What is the band gap of potassium fluorosilicate (K2SiF6)? It is 9.6 eV.

The band gap in magnesium silicon arsenide amounts to approximately 1.83 eV.

It takes 6.2 eV to lift an electron across the band gap of Si4Al2O2N6.

CaGaSi is a metal (E_g = 0 eV).